By experiment, one obtains for BeO (P63mc, 300 K) a thermal conductivity of 370 W/(m K).
By experiment, one obtains for CrGeTe3 (R-3, polycrystal, 95% dense, 295 K) a thermal conductivity of 1.4 W/(m K).
Measurements on In0.07Ga0.93N (P63mc, 114 nm, along c, 295 K) yield a thermal conductivity of 11 W/(m K).
Measurements on Bi4Se(ClO2)2 (I4/mmm, in the basal plane, 295 K) yield a thermal conductivity of 1 W/(m K).
Measurements on Si3N4 (P31c, 300 K) yield a thermal conductivity of 59 W/(m K).
Measurements on Bi2Se3 (R-3m, subtracted, 300 K) yield a thermal conductivity of 1.8 W/(m K).
Measurements on In0.22Ga0.78N (P63mc, 110 nm, along c, 300 K) yield a thermal conductivity of 5.4 W/(m K).
Measurements on Pb0.9Sn0.1Te0.2Se0.8 (Fm-3m, subtracted, 295 K) yield a thermal conductivity of 0.87 W/(m K).
Measurements on In0.16Ga0.84N (P63mc, 110 nm, along c, 300 K) yield a thermal conductivity of 8.1 W/(m K).
By experiment, one obtains for PbTe (Fm-3m, 300 K) a thermal conductivity of 2.5 W/(m K).
Measurements on Dy2SiO5 (C2/c, polycrystal, 295 K) yield a thermal conductivity of 1.02 W/(m K).
By experiment, one obtains for Cd3As2 (I41/acd, subtracted, 300 K) a thermal conductivity of 0.3 W/(m K).
By experiment, one obtains for Pb0.1Sn0.9Te0.8Se0.2 (Fm-3m, subtracted, 295 K) a thermal conductivity of 1 W/(m K).
By experiment, one obtains for Ag2BiSbSe4 (Fm-3m, 295 K) a thermal conductivity of 0.47 W/(m K).
By experiment, one obtains for TiCoSb (F-43m, 300 K) a thermal conductivity of 25 W/(m K).
By experiment, one obtains for Pb0.7Sn0.3Te0.1Se0.9 (Fm-3m, subtracted, 295 K) a thermal conductivity of 0.7 W/(m K).
Measurements on CaZn2P2 (P-3m1, 295 K) yield a thermal conductivity of 3.3 W/(m K).
Measurements on Pb0.3Sn0.7Te0.6Se0.4 (Fm-3m, subtracted, 295 K) yield a thermal conductivity of 0.6 W/(m K).
Measurements on ZnO (P63mc, 300 K) yield a thermal conductivity of 60 W/(m K).
Measurements on RuPdSb6 (Im-3, subtracted, 295 K) yield a thermal conductivity of 1.5 W/(m K).